AgFe2Mo3O12 (P-1, powder, triclinic, alpha-NaFe2(MoO4)3 type, 5 K) by measurement -> magnetic order antiferromagnetic
Dy2CoGa8 (P4/mmm, of the Dy moments, by magnetic susceptibility, on a single crystal, at low temperature, for Dy) by measurement -> magnetic order antiferromagnetic
EuIrSi3 (I4mm, of the Eu moments, in a commensurate pattern, at 4.2 K, by magnetisation and Mössbauer spectroscopy, on a polycrystal, for Eu) by measurement -> magnetic order antiferromagnetic
Na2CrCl4 (P21/c, doubling the 3.9 Å axis, at 4.6 K, by neutron diffraction, on a powder) by measurement -> magnetic order antiferromagnetic
ScCrO3 (Pnma, in a C-type pattern, at 1.5 K, on a powder) by measurement -> magnetic order antiferromagnetic
GdCd (Pm-3m, by magnetisation measurements) by measurement -> magnetic order ferromagnetic
Yb2CdSe4 (Fd-3m, in an XY-type Γ5 pattern with k = 0, at 0.45 K, by neutron diffraction, on a powder) by measurement -> magnetic order antiferromagnetic
YbAs (Fm-3m, rock salt) by measurement -> magnetic order antiferromagnetic
AuSnTb (P63mc, with k = (1/2, 0, 0), at 1.6 K, by neutron diffraction and magnetometry) by measurement -> magnetic order antiferromagnetic
CoSiSm (P4/nmm, of the Sm moments, by magnetic susceptibility, at low temperature, for Sm) by measurement -> magnetic order antiferromagnetic
NdZnPO (R-3m, with k = (1/2, 0, 1/2), at 0.3 K, by neutron diffraction, on a powder) by measurement -> magnetic order antiferromagnetic
Cu2DySi2 (I4/mmm, of the Dy moments, with the cell doubled along a and c, by neutron diffraction, for Dy) by measurement -> magnetic order antiferromagnetic
CaFe2O4 (Pnma, in two patterns that coexist, by neutron diffraction, on a single crystal) by measurement -> magnetic order antiferromagnetic
NaCrS2 (R-3m, in a helical pattern, at 4.2 K, by neutron diffraction, on a powder) by measurement -> magnetic order antiferromagnetic
TbInAu (P-62m, noncollinear, with k = (0, 0, 1/2), at 1.5 K, by neutron diffraction, on a polycrystal) by measurement -> magnetic order antiferromagnetic
Ce2Co3Ge5 (Ibam, down to 2 K, from magnetic susceptibility and specific heat, on a polycrystal) by measurement -> magnetic order none